Table 7. Bandgap of some solids
Material	Eg (eV)
LaIrP	0
lanthanum tristannide (LaSn3)	0
Sr0.97La0.03TiO3	3.12
LaPt	0